Tm₂S₃ possesses a band gap of approximately 2.43 eV. Take the band gap of CrPS₄ (C2) to be around 2.0 eV. Take the band gap of Na₆ZnS₄ to be 3.47 eV. ZnCe₆Si₂S₁₄ is known to have a band gap of 1.8 eV. The band gap in Cu₃YS₃ amounts to approximately 1.78 eV. Take the band gap of S to be approximately 2.6 eV. Another example is La5Cu6.33O4S7, with a band gap of 2.0 eV. The band gap of Na₂Ga₂SnS₆ is 2.29 eV. The band gap of K₂Hg₃Ge₂S₈ is 2.7 eV. For PbSnS₂, Eg = 1.05 eV.